HgI₂ (tetragonal) possesses a bandgap of 2.13 eV.

Eg(AgHgPS₄) = 2.63 eV.

The valence and conduction bands of Hg0.85Mn0.15Se are separated by approximately 0.41 eV.

HgIBr exhibits a bandgap of approximately 2.7 eV.

Hg₂TeBr₃ has a 2.03 eV bandgap.

KHgSbSe₃ is known to have a bandgap of 1.85 eV.

CuHgSCl is known to have a bandgap of approximately 1.52 eV.

How wide is the bandgap in HgBi₂S₄? It's 1.41 eV.

Take the bandgap of Hg₂Cl₂ to be approximately 3.5 eV.

AgHgAsS₃ (Eg = 1.9 eV) is a semiconductor.